Manganese monoxide (MnO) is a wide-gap material whose band gap is approximately 3.6 eV. Consider Mn2Ga2S5, which has a band gap of 1.58 eV. MnZnTe2 is a semiconductor with a band gap of 2.0 eV. Cu2MnAl is a metallic conductor, and has no band gap. For manganese chromite (MnCr2O4), the band gap is 2.5 eV. Mn2Ga is a metallic conductor, and has no band gap. MnSb2S4 and copper manganese tin sulfide have band gaps of 1.0 and 1.59 eV, respectively. Hg0.85Mn0.15Se possesses a band gap of approximately 0.41 eV. MnCd4Te5 is a semiconductor whose band gap is 1.72 eV.